Some typical values of the band gap are 2.89 eV for Zn0.07Ga0.93N0.93O0.07, 3.4 eV for K2ZnSe2, 7.0 eV for zinc fluoride, 1.27 eV for Cu2ZnSnS1.84Se2.16, 3.9 eV for Li2ZnSiS4, 2.09 eV for zinc metavanadate, 4.05 eV for Sr2Ni0.2Zn0.8TeO6, 4.0 eV for Zn3WN4, 2.12 eV for CsZnLaTe3 and 0.9 eV for zinc monoarsenide.